## CuIr2S4 (P-1, triclinic charge-ordered low-temperature phase, infrared reflectance)
Lab-measured results
band gap: 0.15 eV

## BaIn2O4 (P21/c, powder, monoclinic, diffuse reflectance)
Lab-measured results
band gap: 2.8 eV

## CuInS2 (I-42d, powder, diffuse reflectance)
Lab-measured results
band gap: 1.39 eV

## CuGa0.35In0.65Te2 (I-42d, optical absorption)
Lab-measured results
band gap: 1.12 eV

## InTe (I4/mcm, polycrystal, optical absorption)
Lab-measured results
band gap: 0.22 eV

## NaOsO3 (Pnma, extrapolated to 0 K, by optical conductivity)
Lab-measured results
band gap: 0.1 eV

## Ba0.25Sr0.75TiO3 (Pm-3m, UV-vis spectrophotometry)
Lab-measured results
band gap: 3.4 eV

## Fe2O3 (R-3c, film, transmittance)
Lab-measured results
band gap: 2.38 eV

## AgGaSe2 (I-42d, polycrystal, photoluminescence: free exciton at 1.813 eV plus a 20 meV binding energy from the literature, 10 K)
Lab-measured results
band gap: 1.83 eV

## BiOBr (P4/nmm, nanostructure, tetragonal layered, UV-visible diffuse reflectance)
Lab-measured results
band gap: 2.87 eV

## Al0.24Ga0.76As (F-43m, photoluminescence)
Lab-measured results
band gap: 1.76 eV

## Co0.6Ni0.4TiO3 (R-3, diffuse reflectance)
Lab-measured results
band gap: 2.26 eV

## Bi2S3 (Pnma, powder, diffuse reflectance, 295 K)
Lab-measured results
band gap: 1.26 eV

## BaZrS3 (Pnma, band-to-band photoluminescence, 295 K)
Lab-measured results
band gap: 1.92 eV

## InGa4N5 (P63mc, 51 nm, band-edge photoluminescence peak)
Lab-measured results
band gap: 2.58 eV

## ScCuS2 (P3m1, powder, diffuse reflection spectroscopy)
Lab-measured results
band gap: 2.05 eV

## HgS (P3221)
Lab-measured results
band gap: 2.0 eV

## Mg0.13Zn0.87O (P63mc, UV-vis transmission, 300 K)
Lab-measured results
band gap: 3.56 eV

## Ge0.99Sn0.01 (Fd-3m, diamond-type random alloy, photovoltage spectroscopy, 82 K)
Lab-measured results
band gap: 0.68 eV

## Sr3Ti2O5F4 (I4/mmm, powder, diffuse reflectance, 295 K)
Lab-measured results
band gap: 3.51 eV

## GaHO2 (Pnma, nanostructure, UV-vis absorption)
Lab-measured results
band gap: 4.9 eV

## LiZnP (F-43m, optical measurement at room temperature)
Lab-measured results
band gap: 2.04 eV

## SnS2 (P-3m1, indirect absorption edge at 5-300 K, 0 K)
Lab-measured results
band gap: 2.34 eV

## AgBr (Fm-3m)
Lab-measured results
band gap: 2.71 eV